Mn2Ga2S5 has a bandgap of approximately 1.58 eV. What is the bandgap of LaOMnAs? It is 1.07 eV. Manganese monoselenide (MnSe)'s bandgap is 2.5 eV. For Zn0.51Mn0.49Ga2Se4, Eg = 2.38 eV. Manganese(II) pyrovanadate has a 1.75 eV bandgap. The bandgap of CaMnGe2O6 is around 3.44 eV. What is the bandgap of Mn2Al3? It has none, as it is a metal. For Mn5Si3, the bandgap is zero. Manganese sesquioxide (Mn2O3) (Eg = 0.45 eV) is a narrow-gap material. For manganese(II) metavanadate, Eg = 1.31 eV.